Table 3. Band gap of some solids
Material	$E_g$ (eV)
La0.75Y0.25	0
YV2Al20	0
LaS3Y	2.0
Ir3Si5Y2	0
Rh2Y3	0
Ir4Si10Y5	0